Measured properties

composition & method & value [Cu-Cu spacings along the leg] \\
\hline
SrCu2O3 (Cmmm): Exponential decay length, along the ladder leg, of the staggered Cu spin polarisation induced around each Ni impurity in a magnetic field above the Neel temperature, with 2% of Cu replaced by Ni (the same as for 2% Zn) & experiment & 4.5 \\